IrS2 has a 0.9 eV gap.

IrMn3 is a metallic conductor, and has no gap.

For IrV2, the gap is zero.

GeHfIr is a metal, with no gap.

The gap of CeIr3 is 0 eV, as it is metallic.

EuIr4In2Ge4 has a 0.26 eV gap.